For K2HC3N3O3, the energy gap is around 4.94 eV.

KPb2Br5 is a wide-gap material whose energy gap is 4.12 eV.

KTbSe4 is known to have an energy gap of 1.65 eV.

IrCr3 has no energy gap: it is a metal.

For IrP2, the energy gap is 1.1 eV.

Sn4Ir has an energy gap of 0 eV. It is a metal.